composition, source, unit cell
CaAsH3O5 (Pbcn), experimental, "a = 6.904 Å, b = 7.935 Å, c = 16.161 Å, 11.07 Å³ per atom"
FeB2 (P6/mmm), experimental, "a = 3.045 Å, c = 3.035 Å, 8.12 Å³ per atom"
"Sr8Ga13.7Si27.0Ge5.3 (Pm-3n, type-I clathrate)", experimental, a = 10.483 Å
"C5H8ClN2O4 (P-1, 291 K)", experimental, 10.02 Å³ per atom
InGaO3 (P63/mmc), experimental, "a = 3.31 Å, c = 12.039 Å"
H8C5 (P-421c), experimental, "a = 6.6 Å, c = 8.81 Å, 7.38 Å³ per atom"
AgAlTe2 (I-42d), experimental, "a = 6.29 Å, c = 11.83 Å"
MnNb4S8 (P63/mmc), experimental, "a = 6.656 Å, c = 12.459 Å, 18.39 Å³ per atom"
"Sc3FeC4 (Immm, 293 K)", experimental, "a = 3.369 Å, b = 4.382 Å, c = 12.096 Å, 11.16 Å³ per atom"
"RbAgUS3 (Cmcm, 153 K)", experimental, b = 14.473 Å
"CuAgS (Cmc21, 298 K)", experimental, "a = 4.059 Å, b = 6.617 Å, c = 7.967 Å, 17.83 Å³ per atom"
"LiEu2Ge3 (Pnnm, 293 K)", experimental, "a = 10.968 Å, b = 11.687 Å, c = 4.548 Å, 24.29 Å³ per atom"
YGa1.7Al0.3 (P6/mmm), experimental, "a = 4.218 Å, c = 4.085 Å"
"Mg0.515Zn0.485SiN2 (Pna21, wurtzite-type superstructure, orthorhombic, 293 K)", experimental, "a = 5.263 Å, b = 6.367 Å, c = 5.008 Å"
Na2RuO3 (C2/c), experimental, 11.30 Å³ per atom
CsPuP2S7 (P21/c), experimental, 26.00 Å³ per atom
LiCo7O8 (Fm-3m), experimental, a = 4.212 Å
YAlO3 (Pnma), experimental, "a = 5.33 Å, b = 7.37 Å, c = 5.18 Å"
Ti0.998Fe0.002Nb0.001O2 (P21/c), experimental, "a = 4.606 Å, b = 4.986 Å, c = 4.933 Å"
"C16H24Cl4CuN2 (C2, 293 K)", experimental, 11.23 Å³ per atom
"MnCoGe (Pnma, powder, 1.2 K)", experimental, "a = 5.919 Å, b = 3.813 Å, c = 7.062 Å"
K2RuN3Cl3O5 (P-1), experimental, 18.68 Å³ per atom
"C10H4F2O2S (Pnma, 120 K)", experimental, c = 3.708 Å
"Nb3NiS6 (P6322, 294 K)", experimental, "a = 5.746 Å, c = 11.866 Å"